Values from experiment

compound & method & value [erg/cm2] \\
\hline
Nb (Im-3m, 1773 K): Surface energy of solid bulk niobium at 1500 °C: the energy cost per unit area of creating one free surface (positive means it costs energy), averaged over the faces of a polycrystal, not specific to (110) or to a film thickness & experiment & 2550 \\